The accepted value for the gap of cesium hexaiodotellurate(IV) is about 1.5 eV.

For cesium tribromocuprate(II) (CsCuBr3), the gap is 1.8 eV.

Cs2WO1.3Cl4.7 and cesium antimony chloride (Cs3Sb2Cl9) have gaps of 1.35 and 3.0 eV, respectively.

The gap of CsYbZnS3 is about 2.61 eV.

The accepted value for the gap of Cs2TiI2Br4 is 1.38 eV.